- NaCl (Fm-3m): Migration energy (hop barrier) of a Na vacancy in NaCl, from the extrinsic conductivity slope at 430-490 C: value (experimental) 0.73 eV